Cu2BaSnSeS3 possesses a bandgap of 1.8 eV. BaSbPt is metallic, so its bandgap is 0 eV. BaAl2O4 possesses a bandgap of around 5.8 eV. Ba2Ca(BO2)6 ($E_g$ = 6.97 eV) is an insulator. Ba0.6Sr0.4TiO3 exhibits a bandgap of about 3.1 eV. Ba2NiWO6 possesses a bandgap of about 3.2 eV.